Table 4. Gap of some solids
Material	Eg (eV)
Sr3Sc2Cu2Se2O5	2.9
Hg0.85Mn0.15Se	0.41